Energy gap
- BaCr2As2: 0 eV
- CdAs2: 1.0 eV
- As4U3: 0 eV
- PdPAs: 0.45 eV
- VAs: 0 eV
- As: 0.3 eV
- InAs0.76P0.24: 0.61 eV
- NbAs: 0 eV
- SrPd2As2: 0 eV
- Na0.2K0.8AsSe2: 2.07 eV